The accepted value for the energy gap of YVSe2O8 is 2.7 eV. V2O5 possesses an energy gap of around 2.24 eV. LaVO3 is known to have an energy gap of around 1.1 eV. PrV2Al20 has no energy gap: it is a metal.